Band gap
- ZnCu1.6Ag0.4SnSe4: 0.95 eV
- CuGa0.75In0.25Se2: 1.46 eV
- CeCu₂Si₂: 0 eV
- Cu₂Se: 1.2 eV
- Cu2.03Zn1.04Ge0.66Si0.31Se4: 1.47 eV
- CuTe₂I: 1.2 eV